Reported measurements

Experiments find that CuH8C6N2Cl2 (C2/m, 93 K) has a unit cell of 10.72 Å³ per atom.
Experiment gives RbYS2 (R-3m) a unit cell of a = 4.044 Å.
Experiments find that Ba5In4Bi5 (P4nc, tetragonal, noncentrosymmetric, 293 K) has a unit cell of a = 10.613 Å, c = 9.017 Å.
Experiments find that Cs2TiF6 (P-3m1, 295 K) has a unit cell of a = 6.213 Å, c = 5.004 Å, 18.59 Å³ per atom.